InMo3Se3 has an energy gap of 0 eV. It is a metal. For Mo2N, the energy gap is zero. LuMo6S8 is a metallic conductor, and has no energy gap. ErMo6S8 has no energy gap: it is a metal. The energy gap of Sr2FeMoO6 is 0 eV, as it is metallic. What is the energy gap of Mo8P5? It has none, as it is a metal. For Mo3Re, the energy gap is zero. The energy gap of Gd2MoO6 (3.28 eV) is narrower than that of Rb3Na(MoO4)2 (4.84 eV). Na2MoO4 has a 4.57 eV energy gap.